Eg(aluminium phosphide) = 2.45 eV.

What is the bandgap of (Al0.17Ga0.83)2O3? It is 4.98 eV.

AgZnPS4 is characterized by a bandgap of 2.76 eV.

The bandgap of AgTh2 is 0 eV, as it is metallic.

The conduction band of silver gallium telluride lies about 1.32 eV above its valence band.

For AgAlGeSe4, Eg = 2.02 eV.

Take the bandgap of AgAsSe2 to be 0.9 eV.

The conduction band of magnesium silver antimonide lies around 0.16 eV above its valence band.

For Ag0.5Ga0.5Ge0.5Se2, Eg = 1.86 eV.

Eg(Ag2SnSe3) = 0.81 eV.